CsPb2Cl0.93Br4.07 is a wide-gap material. Its forbidden gap is around 3.88 eV.

For Rb₂ZrCl₄Br₂, $E_g$ = 3.78 eV.